Table 3. Band gap of some solids
Material	$E_g$ (eV)
Ba2CoWO6	2.46
BBN	3.3
BaPtP	0
BaCu13	0